Experimental results

[experimental] H4C3N4 (P-1, 295 K): unit cell = 9.85 Å³ per atom
[experimental] SrCu2Ga (R-3m): unit cell = a = 4.271 Å, c = 15.925 Å
[experimental] AsSeI (P21/c): unit cell = 30.09 Å³ per atom
[experimental] BaFeO4 (Pnma): unit cell = a = 9.103 Å, b = 5.446 Å, c = 7.301 Å, 15.08 Å³ per atom
[experimental] CuCN7H (P212121, 293 K): unit cell = a = 6.735 Å, b = 7.509 Å, c = 9.682 Å, 12.24 Å³ per atom
[experimental] CeSi1.4Ge0.6 (I41/amd): unit cell = a = 4.212 Å, c = 13.85 Å
[experimental] Ti2FeN (P63/mmc, powder, 211 MAX phase, hexagonal): unit cell = a = 3.007 Å
[experimental] HfNbTaTiZrC5 (Fm-3m, ceramic, rock-salt, disordered metal sublattice): unit cell = a = 4.5 Å
[experimental] Ti2.88Al1.12 (P63/mmc): unit cell = a = 5.78 Å, c = 4.647 Å
[experimental] LiCa2Ge3 (Pnnm): unit cell = a = 10.73 Å, b = 11.38 Å, c = 4.43 Å, 22.54 Å³ per atom
[experimental] C30H10F6N2O4S2 (P21/c, 296 K): unit cell = a = 18.764 Å, b = 4.777 Å, c = 13.468 Å
[experimental] C9H9NO3S (P-1, 296 K): unit cell = 9.98 Å³ per atom
[experimental] YbPdMg (Pnma): unit cell = b = 4.243 Å
[experimental] C5H5O3 (P-1, 296 K): unit cell = 9.31 Å³ per atom
[experimental] MgO (Fm-3m, nanostructure): unit cell = a = 4.217 Å
[experimental] Yb2Se3 (Fddd, 298 K): unit cell = a = 8.018 Å, b = 11.272 Å, c = 23.961 Å, 27.07 Å³ per atom
[experimental] K3H3Pd (P42/mnm): unit cell = a = 10.7 Å, c = 10.535 Å, 21.54 Å³ per atom
[experimental] ZnPH5CNO3 (P21/c, 298 K): unit cell = 10.21 Å³ per atom
[experimental] Dy2CoSi2 (C2/m): unit cell = 18.75 Å³ per atom
[experimental] SrRuO3 (Pnma, powder, 300 K): unit cell = b = 7.851 Å
[experimental] Ho26Ru8In9 (P4/mbm, polycrystal): unit cell = a = 11.719 Å
[experimental] Dy3Ru2In4 (P-6, powder): unit cell = a = 7.982 Å, c = 3.66 Å
[experimental] C32H22OS (P-1, 100 K): unit cell = a = 5.789 Å, b = 7.608 Å, c = 49.676 Å
[experimental] Ti5.024Si2.528Al0.448 (P63/mcm): unit cell = a = 7.5 Å, c = 5.175 Å
[experimental] K3SmGa3B12S12I (P6322, 293 K): unit cell = a = 12.921 Å, c = 9.318 Å, 21.05 Å³ per atom
[experimental] BaGd2Te4 (Pnma): unit cell = a = 13.692 Å, b = 4.482 Å, c = 16.26 Å, 35.64 Å³ per atom
[experimental] Na0.9831FeO2 (R-3m): unit cell = a = 3.022 Å, c = 16.074 Å
[experimental] SmRhIn (P-62m): unit cell = a = 7.509 Å, c = 3.975 Å
[experimental] K2UO4 (I4/mmm): unit cell = a = 4.335 Å, c = 13.13 Å, 17.62 Å³ per atom
[experimental] CsSmO2 (P63/mmc): unit cell = a = 3.63 Å, c = 13.66 Å, 19.49 Å³ per atom
[experimental] Sc (P63/mmc, 298 K): unit cell = a = 3.313 Å, c = 5.276 Å
[experimental] BaNaAlS3 (Pnma, 296 K): unit cell = a = 19.595 Å, b = 8.838 Å, c = 6.875 Å, 24.80 Å³ per atom